For CuNb3O8, $E_g$ = 1.3 eV.

What is the bandgap of NbNi2Sn? It has none, as it is a metal.

Niobium disulphide (NbS2) is a metal, with no bandgap.

Take the bandgap of Na2Nb4O11 to be approximately 3.6 eV.